Reported measurements

ZnO (P63mc, polycrystal): temperature derivative of the adiabatic bulk modulus, dBs/dT, near 25 °C | measured | value -0.129 kbar/K